CaAl2S4 possesses a bandgap of 4.63 eV. How wide is the bandgap in AlAs? It's 2.16 eV. UAl3 has no bandgap: it is a metal. YV2Al20 is metallic, so its bandgap is 0 eV. The bandgap of PuAl2 is 0 eV, as it is metallic. Al2SiO5 is known to have a bandgap of around 9.4 eV. LaAl3Pd2 has no bandgap: it is a metal. The bandgap of CeIrAl4Si2 is 0 eV, as it is metallic. CuAlGeSe4 is known to have a bandgap of 2.25 eV. For Au2Al, the bandgap is zero.